The band gap is 0 eV for SbAs and 2.02 eV for Ba2As2S5.